It takes 3.5 eV to lift an electron across the bandgap of CsTi0.5W1.5O6.

The accepted value for the bandgap of CsCu5S3 is 1.41 eV.

Cesium bismuth telluride (CsBi4Te6) is a narrow-gap material with a bandgap of approximately 0.1 eV.

The bandgap in CsNdTa2O7 amounts to about 4.4 eV.

Take the bandgap of thulium orthochromite (TmCrO3) to be 3.29 eV.

Cr2B5 is a metal ($E_g$ = 0 eV).